TaP has a band gap of 0 eV. It is a metal.

PRhTa is metallic, so its band gap is 0 eV.

Ba3Ta2Se9's band gap is about 1.6 eV.

Take the band gap of TaS3 to be 0.14 eV.

For Ta2NiS5, the band gap is 0.27 eV.

Ta5Ge3 is metallic, so its band gap is 0 eV.